LaCuGa3 has no forbidden gap: it is a metal.

Cu3BiS3's forbidden gap is 1.2 eV.

CuNbN2 and Cu6Ge6O18 have forbidden gaps of 1.3 and 3.47 eV, respectively.

U3Cu3Sn4 is a metallic conductor, and has no forbidden gap.

The conduction band of Eu2CuO4 lies 1.7 eV above its valence band.